HgGa2S4 has a wider gap (2.84 eV) than HgBi2S4 (1.41 eV). The gap in Hg2GeTe4 amounts to 0.4 eV. BaHgSnSe4 has a gap of 1.98 eV.